Band gap
- CoTa3S6: 0 eV
- LiNb0.3Ta0.7O3: 4.09 eV
- PbTa4O11: 3.8 eV
- NaTaO3: 4.0 eV
- CrTaO4: 2.82 eV
- TaB: 0 eV